The accepted value for the bandgap of CuInS0.8Se1.2 is approximately 1.09 eV. LaCu5 has a bandgap of 0 eV. It is a metal. CuYO2 has a bandgap of around 3.5 eV. CuBaSiTe3 has a 1.65 eV bandgap. It takes approximately 3.8 eV to lift an electron across the bandgap of Cu6Si6O24H12. $E_g$(CuCl) = 3.4 eV. What is the bandgap of Sr2CuO3? It is about 1.5 eV. CuCo2O4 has a 1.38 eV bandgap. Cu3V2O8 is a semiconductor whose bandgap is about 2.0 eV. $E_g$(Cu3N) = 1.75 eV.